The conduction band of Na0.75Cu0.25In5S8 lies around 1.85 eV above its valence band. LiVCuO4 has a band gap of 2.15 eV. The valence and conduction bands of Cu2SiS3 are separated by about 2.56 eV. CuZr2 is a metallic conductor, and has no band gap. For CuTe2Br, $E_g$ = 1.2 eV. The band gap of YbPdCu4 is 0 eV, as it is metallic. Ca2CuO2Cl2's band gap is 2.04 eV. Take the band gap of Cu2ZnSnS1.84Se2.16 to be 1.27 eV. The band gap in BiCuTeO amounts to 0.4 eV. Cu0.75Ni0.25 has a band gap of 0 eV. It is a metal.